The valence and conduction bands of GaAs are separated by around 1.42 eV.

Consider Y3GaS6, which has an energy gap of about 2.88 eV.

Consider LiGaSiS4, which has an energy gap of around 4.11 eV.

LaGaO3 has a 4.4 eV energy gap.

FeGa2.466Al0.534 is a narrow-gap material. Its energy gap is 0.35 eV.

Ga0.25Al0.75As's energy gap is 2.0 eV.

The valence and conduction bands of Ga2Se1.2Te1.8 are separated by around 1.3 eV.

NbNi2Ga is a metallic conductor, and has no energy gap.

The energy gap in Cu0.735Ga0.71Ge0.285S2 amounts to about 2.11 eV.

How wide is the energy gap in Zn0.9Mn0.1Ga2Se4? It's around 2.34 eV.